The energy gap of Ba4SiSb2Se11 is about 1.43 eV. The accepted value for the energy gap of La4FeSb2S10 is 1.0 eV. Sb2Os is known to have an energy gap of about 0.2 eV. What is the energy gap of USbTe? It has none, as it is a metal. Ge2Sb2Te5 is a semiconductor with an energy gap of approximately 0.5 eV. K3Sb (α) has a 1.1 eV energy gap. Another example is PtSb2, with an energy gap of 0.1 eV. Ba4In8Sb16 possesses an energy gap of about 0.1 eV. The energy gap of MnCuSb is 0 eV, as it is metallic. Sr(SbO3)2 has an energy gap of around 5.0 eV.